The energy gap is 3.29 eV for Na₂Ga₂GeS₆, 1.3 eV for RuS₂, 0 eV for TaPbS₂ and 3.26 eV for BaGa₂GeS₆.